Measured properties

formula	value (lab-measured) [Pt fraction x of the Pd sites]
Sr(GePd)2 (I4/mmm): Pt fraction x in Sr(Pd1-xPtx)2Ge2 near which the stable structure changes from body-centred tetragonal I4/mmm (at lower x) to the monoclinic LaPt2Ge2 type (at higher x)	0.15